Reported measurements

According to lab measurements, Ba3SrTa2O9 (P63/mmc) has a unit cell of a = 6.08 Å, c = 15.32 Å, 16.3 Å³ per atom.
According to lab measurements, Hg2Cu2F6S (Fd-3m) has a unit cell of a = 10.73 Å.
According to lab measurements, Ti3AlC2 (P63/mmc, powder) has a unit cell of a = 3.06 Å, c = 18.54 Å.
According to lab measurements, LiPPbO4 (Pna21) has a unit cell of a = 7.98 Å, b = 18.63 Å, c = 4.94 Å, 13.1 Å³ per atom.
In the laboratory, NaTiO2 (R-3m, powder) shows a unit cell of a = 3.04 Å, c = 16.26 Å.
In the laboratory, CoCO3 (R-3c) shows a unit cell of a = 4.66 Å, c = 14.96 Å, 9.4 Å³ per atom.
In the laboratory, Ba0.9Sr0.1Ti0.98Sn0.02O3 (P4mm, tetragonal perovskite, 300 K) shows a unit cell of a = 3.99 Å, c = 4.01 Å.
According to lab measurements, InBrO (Pmmn) has a unit cell of b = 4.05 Å.
In the laboratory, Ta2Ni3Ga (P63/mmc) shows a unit cell of c = 7.9 Å.
In the laboratory, PbZr0.53Ti0.47O3 (R3m, powder, rhombohedral perovskite, hexagonal setting) shows a unit cell of a = 5.76 Å, c = 14.18 Å.
According to lab measurements, TaPd2 (Immm) has a unit cell of a = 2.9 Å, b = 3.79 Å, c = 8.4 Å, 15.4 Å³ per atom.
According to lab measurements, Y (P63/mmc) has a unit cell of a = 3.65 Å.